How wide is the bandgap in DyOBr? It's around 5.41 eV.

TlDyP2Se6 is a semiconductor whose bandgap is 2.03 eV.